Reported measurements

Q: What electron mobility has been measured for Zn(GaO2)2 (Fd-3m, Hall, 295 K)?
A: 100 cm²/(V s).

Task: give the experimental result for PbBi4Te7 (P-3m1, polycrystal, 97% dense, 2.7e+20 carriers per cm³, Hall, 295 K).
Answer: electron mobility 45 cm²/(V s)

Q: What electron mobility has been measured for PbBi4Te7 (P-3m1, 8.7e+20 carriers per cm³, in the basal plane, Hall, 300 K)?
A: 28 cm²/(V s).

Task: give the experimental result for GaSe (P-6m2, along c, 295 K).
Answer: electron mobility 60 cm²/(V s)

Task: give the experimental result for Ca0.9981La0.0019SnO3 (Pnma, film, 33 nm, 3.3e+19 carriers per cm³, Hall, 295 K).
Answer: electron mobility 42 cm²/(V s)

Q: What electron mobility has been measured for TlBr (Pm-3m, drift, 295 K)?
A: 27 cm²/(V s).